LaY has a bandgap of 0 eV. It is a metal.

La2CuSbS5 is characterized by a bandgap of about 2.06 eV.

With a bandgap of approximately 2.2 eV, LaSeF (P4/nmm) is a semiconductor.

E_g(LaZrO2N) = 2.8 eV.

LaPd2As2 has a bandgap of 0 eV. It is a metal.

Al2La is a metallic conductor, and has no bandgap.